Table 7. Band gap of some solids
Material	E_g (eV)
Pd2SnTm	0
Tm(IO3)3	4.1
ZnTm2S4	3.6
UPt3	0